compound & method & value [meV] \\
\hline
CrSb (P63/mmc): Nearest-neighbour Cr-Cr Heisenberg exchange constant J1 (between adjacent Cr planes, along c), from the measured magnon dispersion of the A-type antiferromagnet; per pair, spin S = 3/2, positive means antiparallel spins are favoured & experiment & 23 \\
Bi (R-3m, film): Band gap (positive = gap, negative = band overlap) fitted to Hall carrier density versus temperature, for a Bi/Sb superlattice of 10 A Bi / 1 A Sb with (0001) interfaces; the same fit, of limited absolute accuracy, gives -25 meV for a pure Bi film & experiment & 0 \\
Ge(BiTe2)2 (R-3m, 4 K): Energy of the surface Dirac point relative to the Fermi level (positive = above it; not a band gap) with 60% of the Bi in GeBi2Te4 replaced by Sb, from the tunnelling dI/dV minimum; it is -280 meV without Sb & experiment & 268 \\
BiTeI (P3m1): Decrease (positive means lower than in BiTeI) in the onset energy of optical transitions between the Rashba-split conduction-band branches when a nominal 10% of Bi is replaced by Sb, from 0.173 to 0.153 eV; an intersubband onset, not the fundamental band gap & experiment & 20 \\